{"formula": "Zr5CuSn3 (P63/mcm)", "source": "experimental", "unit cell": "a = 8.6 Å, c = 5.868 Å"}
{"formula": "H4CN (P21/c, 296 K)", "source": "experimental", "unit cell": "7.22 Å³ per atom"}
{"formula": "TmClO (R-3m, powder)", "source": "experimental", "unit cell": "a = 3.717 Å, c = 27.69 Å"}
{"formula": "VP (P63/mmc, powder)", "source": "experimental", "unit cell": "a = 3.18 Å, c = 6.22 Å"}
{"formula": "Pr2Fe14B (P42/mnm)", "source": "experimental", "unit cell": "a = 8.796 Å, c = 12.228 Å, 13.91 Å³ per atom"}
{"formula": "Tb2Al3Si2 (C2/m)", "source": "experimental", "unit cell": "19.12 Å³ per atom"}
{"formula": "V2O3 (Ia-3, powder, 298 K)", "source": "experimental", "unit cell": "a = 9.396 Å"}
{"formula": "Zn0.6607Fe0.3393S (P63mc)", "source": "experimental", "unit cell": "a = 3.841 Å, c = 6.286 Å"}
{"formula": "CeCu2Si0.79Ge1.21 (I4/mmm, 1.6 K)", "source": "experimental", "unit cell": "a = 4.106 Å, c = 10.007 Å"}
{"formula": "CrSn2 (Fddd)", "source": "experimental", "unit cell": "a = 5.424 Å, b = 9.428 Å, c = 18.47 Å, 19.68 Å³ per atom"}
{"formula": "CH(NH2)2SnI3 (Pm-3m, cubic perovskite (alpha), 298 K)", "source": "experimental", "unit cell": "a = 6.307 Å"}
{"formula": "C5H7N4O (P-1, 293 K)", "source": "experimental", "unit cell": "9.13 Å³ per atom"}